Sr2FeGe2S6O exhibits a bandgap of 2.24 eV.

Tl2SiS3 is a semiconductor. Its bandgap is 2.6 eV.

Silver sulphite is a wide-gap material with a bandgap of 3.31 eV.

ZrSnS3 is a semiconductor whose bandgap is 1.16 eV.